TbV2BiO8
Band-gap energy: 2.62 eV

Bi2O2NCN
Band-gap energy: 1.8 eV